Reported measurements

PrRu4B4 (I41/acd) by measurement -> unit cell a = 7.51 Å, c = 15.07 Å
Ba0.5Sr0.5Ti0.8Zr0.2O3 (Pm-3m) by measurement -> unit cell a = 4 Å
LaS0.254Se0.746F (P4/nmm) by measurement -> unit cell a = 4.11 Å, c = 7.1 Å
CuCrO2 (R-3m, powder, delafossite 3R, hexagonal setting, 300 K) by measurement -> unit cell a = 2.98 Å, c = 17.11 Å
RbAuI4O12 (C2, 293 K) by measurement -> unit cell 16.3 Å³ per atom
BaTi0.75Zr0.25O3 (Pm-3m, cubic perovskite, 300 K) by measurement -> unit cell a = 4.05 Å
Tb2Cr2C3 (C2/m, powder, 1.8 K) by measurement -> unit cell a = 10.49 Å, b = 3.4 Å, c = 5.61 Å
Mn(BiTe2)2 (R-3m) by measurement -> unit cell a = 4.33 Å, c = 40.91 Å
PNCl2 (P212121) by measurement -> unit cell a = 6.26 Å, b = 15.48 Å, c = 19.44 Å, 23.5 Å³ per atom
CuGeO3 (Pmma, 295 K) by measurement -> unit cell a = 8.47 Å
C3H6O3N4 (Pnma, 173 K) by measurement -> unit cell a = 9.12 Å, b = 6.14 Å, c = 10.97 Å, 9.6 Å³ per atom
Ba2.5Sr0.5V2O8 (R-3m) by measurement -> unit cell a = 5.76 Å, c = 21.1 Å